The band gap is 0.77 eV for AuIn₅Te₈, 1.48 eV for Ir₆In₃₂S₂₁, 2.6 eV for In₂O₃(ZnO)₃, 1.33 eV for In2FeS3.6Se0.4, 1.55 eV for Ag₂In₂GeSe₆ and 2.3 eV for KInSnS₄.